Experiments find that Sr2LiOsO6 (I4/m, powder, 300 K) has a unit cell of c = 7.975 Å. Experiment gives Mg0.95Fe0.05SiO3 (Pnma, 290 K) a unit cell of b = 6.9 Å. Experiment gives Ba2CrNbO6 (P63/mmc, 8-layer polytype, powder) a unit cell of a = 5.74 Å, c = 18.774 Å. Experiment gives Tb2Ni3Si5 (Ibam, polycrystal, 25 K) a unit cell of a = 9.544 Å, b = 11.136 Å, c = 5.629 Å.